Experiment gives C11H9 (P-1, 150 K) a unit cell of 9.33 Å³ per atom.

Experiments find that Na3AuS2 (R-3c) has a unit cell of a = 7.623 Å, c = 16.672 Å, 23.31 Å³ per atom.

Experiment gives C2H9O8N11 (C2/c, 250 K) a unit cell of 9.38 Å³ per atom.

Experiments find that CdP4H28C4N2O18 (P21/c, 298 K) has a unit cell of 8.94 Å³ per atom.

Experiment gives Li0.2CdP2 (I4122) a unit cell of a = 7.669 Å, c = 4.447 Å.

Experiments find that TlNi2S2 (I4/mmm) has a unit cell of a = 3.792 Å.

Experiment gives Sm4Au2O9 (Pbcn) a unit cell of a = 11.869 Å, b = 6.036 Å, c = 11.847 Å, 14.15 Å³ per atom.

Experiment gives Sr4P2O (I4/mmm) a unit cell of a = 4.794 Å.

Experiment gives CaTl (Pm-3m) a unit cell of a = 3.847 Å, 28.47 Å³ per atom.

Experiments find that CuC5O5N3H5 (Pnma, 173 K) has a unit cell of a = 7.7 Å, b = 6.777 Å, c = 14.851 Å, 10.20 Å³ per atom.

Experiment gives LaIrIn5 (P4/mmm) a unit cell of c = 7.579 Å.

Experiments find that ZnFe4NiO8 (Fd-3m) has a unit cell of a = 8.373 Å.

Experiments find that ZnGa0.994Al1.006O4 (Fd-3m, 295 K) has a unit cell of a = 8.214 Å.

Experiments find that AgInP2Se6 (P-31c, powder, 295 K) has a unit cell of a = 6.473 Å.

Experiments find that Mn2FeC14O14 (C2/m) has a unit cell of 16.00 Å³ per atom.

Experiments find that RuC4O4 (P21/c, 100 K) has a unit cell of 15.33 Å³ per atom.

Experiments find that PbS (Fm-3m, powder) has a unit cell of a = 5.946 Å.

Experiments find that BiBr (C2/m) has a unit cell of a = 13.067 Å, b = 4.336 Å, c = 20.068 Å.

Experiment gives NiH2SO5 (C2/c, 193 K) a unit cell of 9.50 Å³ per atom.

Experiment gives EuSe (Fm-3m, powder) a unit cell of a = 6.196 Å.

Experiments find that CH2ON4 (P41212, 296 K) has a unit cell of a = 5.497 Å, c = 11.137 Å, 10.51 Å³ per atom.

Experiment gives C5H9NS2 (P-1, 293 K) a unit cell of 10.80 Å³ per atom.

Experiment gives DyCuSeO (P4/nmm) a unit cell of a = 3.896 Å.

Experiment gives CH4O2N5 (P21/c, 298 K) a unit cell of 8.71 Å³ per atom.